holmium nickel borocarbide (HoNi2B2C)
Band gap: 0 eV

RbPbCO3F
Band gap: 4.1 eV

C2RhU2
Band gap: 0 eV

copper tetracyanonickelate
Band gap: 2.7 eV